Band-gap energy
- Ga0.999Eu0.001N: 3.39 eV
- NaCu2O2: 2.25 eV
- NaIn0.9Fe0.1O2: 2.8 eV
- sodium fluoride (NaF): 11.5 eV
- cesium sodium iron chloride (Cs2NaFeCl6): 2.07 eV
- Na2SrGeS4: 3.8 eV
- Na4MgSi2Se6: 2.85 eV
- NaSb: 0.82 eV
- NaAsSe2: 1.87 eV
- NaSb3F10: 5.0 eV